For Sr₂Sb₂Se₃O₂, the forbidden gap is 1.72 eV. Sr₂GeSe₄ is known to have a forbidden gap of around 2.0 eV. It takes 2.9 eV to lift an electron across the forbidden gap of Sr₃Sc₂Cu₂Se₂O₅. Sr₃BiN is a semiconductor with a forbidden gap of approximately 0.89 eV. Sr₃AlSb₃ has a forbidden gap of 0.7 eV. What is the forbidden gap of Li₃SrMnN₃? It is 1.11 eV.